How wide is the band gap in RuSi0.5Ge0.5? It's 0.2 eV.

YGe is metallic, so its band gap is 0 eV.

The valence and conduction bands of Zn0.9Ge0.9Ga0.2N2 are separated by 3.05 eV.

Manganese monogermanide is metallic, so its band gap is 0 eV.

Cu2ZnSn0.1Ge0.9S4 is known to have a band gap of around 2.2 eV.

The accepted value for the band gap of Tl2CdGeSe4 is around 1.71 eV.